For Cu2.95SbSe4, the gap is 0.29 eV. Consider ZnSe0.91Te0.09, which has a gap of about 2.42 eV. With a gap of about 1.88 eV, Sr2InO3CuSe is a semiconductor. The accepted value for the gap of Cu3SbSe4 is around 0.31 eV. It takes around 1.87 eV to lift an electron across the gap of NaAsSe2. The accepted value for the gap of La4Se3O4 is around 1.89 eV.